Laboratory data

According to lab measurements, ZnCu2SnSe4 (I-4, powder, 300 to 773 K) has a linear thermal expansion coefficient of 11.3 10⁻⁶/K.